Reported measurements

[lab-measured] Ba0.8Ca0.2TiO3 (P4mm, ceramic, tetragonal perovskite, 300 K): unit cell = a = 3.959 Å, c = 3.999 Å
[lab-measured] V2O5 (Pmn21): unit cell = a = 11.48 Å, b = 4.36 Å, c = 3.55 Å, 12.69 Å³ per atom
[lab-measured] AgSn0.9Bi0.1Se2 (Fm-3m): unit cell = a = 5.695 Å
[lab-measured] NdCoAsO (P4/nmm, powder, tetragonal ZrCuSiAs type, 30 K): unit cell = a = 3.982 Å, c = 8.312 Å
[lab-measured] Ca2Os2O7 (Imma): unit cell = a = 7.208 Å, b = 10.114 Å, c = 7.378 Å, 12.22 Å³ per atom
[lab-measured] SrMn0.925Sb0.075O3 (C2/c, monoclinically distorted 6H perovskite, 1.5 K): unit cell = a = 5.46 Å, b = 9.434 Å, c = 13.495 Å
[lab-measured] EuAl2 (Fd-3m, powder): unit cell = a = 8.125 Å
[lab-measured] CaS (Fm-3m, powder): unit cell = a = 5.694 Å
[lab-measured] Ca3AsN (Pnma): unit cell = a = 6.711 Å, b = 9.52 Å, c = 6.716 Å, 21.45 Å³ per atom
[lab-measured] Sb2Te3 (R-3m): unit cell = a = 4.25 Å, c = 29.96 Å, 31.24 Å³ per atom
[lab-measured] TiS2 (P-3m1, powder): unit cell = c = 5.708 Å
[lab-measured] Ce6Mg23As (Fm-3m, 298 K): unit cell = a = 14.573 Å, 25.79 Å³ per atom
[lab-measured] KV2I3O13 (Ima2, 293 K): unit cell = a = 14.136 Å, b = 10.201 Å, c = 8.064 Å, 15.30 Å³ per atom
[lab-measured] B10H21C4ClO2 (P-1, 143 K): unit cell = 9.19 Å³ per atom
[lab-measured] Nb2CoO6 (P42/mnm): unit cell = a = 4.726 Å
[lab-measured] KAs4O6Br (P6/mmm): unit cell = a = 5.257 Å, c = 8.955 Å